The valence and conduction bands of SrP2 are separated by around 1.3 eV. SnP2S6's energy gap is about 2.3 eV. The energy gap is 2.33 eV in Al0.44In0.56P, against 1.2 eV in NiPSe3. The energy gap of Ca2Cu6P5 is 0 eV, as it is metallic. Another example is NaMnPO4, with an energy gap of 5.18 eV.